Experimental results

In the laboratory, Eu2CdP2 (Cmc21, 200 K) shows a unit cell of c = 7.359 Å.